Cu0.75Ni0.25 has no band gap: it is a metal. CsCu₂Br₃ is a wide-gap material. Its band gap is 3.89 eV. How wide is the band gap in Cu₃GdS₃? It's around 1.62 eV. Sm₂CuO₄'s band gap is approximately 1.2 eV.